Values from experiment

Q: What formation enthalpy has been measured for As2S3 (P21/c, 298 K)?
A: -91.61 kJ/mol.

Q: What formation enthalpy has been measured for Y2.95Th0.05Fe5O12 (Ia-3d, doped, cubic garnet, 298 K)?
A: -4992 kJ/mol.

Q: What formation enthalpy has been measured for Na3Sb (P63/mmc, 298 K)?
A: -197.5 kJ/mol.

Task: give the experimental result for NdPt5 (P6/mmm, powder).
Answer: formation enthalpy -330 kJ/mol

Q: What formation enthalpy has been measured for NbB2 (P6/mmm, 298 K)?
A: -181 kJ/mol.

Task: give the experimental result for CrF3 (R-3c, 298.15 K).
Answer: formation enthalpy -1147 kJ/mol

Task: give the experimental result for CuSO4 (Pnma, powder, 298.15 K).
Answer: formation enthalpy -771.1 kJ/mol

Task: give the experimental result for GaP (F-43m, 298 K).
Answer: formation enthalpy -103.2 kJ/mol

Task: give the experimental result for In0.4Pb0.6 (Fm-3m, 315 K).
Answer: formation enthalpy 1.171 kJ/mol

Task: give the experimental result for InAs (F-43m, 298 K).
Answer: formation enthalpy -59.99 kJ/mol

Task: give the experimental result for Au2O3 (Fdd2, by differential scanning calorimetry).
Answer: formation enthalpy -13 kJ/mol

Q: What formation enthalpy has been measured for TbFeO3 (Pnma, 298.15 K)?
A: -1372 kJ/mol.

Task: give the experimental result for LaMnO3 (Pnma, 298.15 K).
Answer: formation enthalpy -1425 kJ/mol

Task: give the experimental result for SrO2 (I4/mmm, 298 K).
Answer: formation enthalpy -633.6 kJ/mol

Task: give the experimental result for TiH2 (I4/mmm, the most negative of five values that differ by 15%).
Answer: formation enthalpy -144 kJ/mol

Task: give the experimental result for Ag3AuSe2 (I4132, powder, 298.15 K).
Answer: formation enthalpy -77.17 kJ/mol